| Material | Bandgap (eV) |
|---|---|
| Li2Pd3B | 0 |
| lithium gallium nitride (Li3GaN2) | 4.15 |
| Li4WO5 | 4.0 |
| lithium iron(III) pyrophosphate | 2.58 |